{"formula": "CrSi2 (P6222, polycrystal): Solubility of Nb on the Cr site of CrSi2: largest Nb fraction x in Cr1-xNbxSi2 that stayed single-phase C40 after arc melting and spark plasma sintering (x up to 0.15 tried; a and c grow linearly with x up to this limit)", "source": "experimental", "value [fraction of Cr sites]": 0.1}